The gap of Mo is 0 eV, as it is metallic. Mo₆I₂S₆ has a gap of 0 eV. It is a metal. What is the gap of HoMo₆S₈? It has none, as it is a metal. Take the gap of VMoO₅ to be approximately 1.6 eV. The gap of CdMo₆S₈ is 0 eV, as it is metallic. For Sr₂MgMoO₆, Eg = 2.7 eV. Mo₇Ir₃ is a metal (Eg = 0 eV). Another example is YMoB₄, with a gap of 0.28 eV. What is the gap of Mo₃Tc? It has none, as it is a metal. For BaMo₆Se₈, the gap is zero.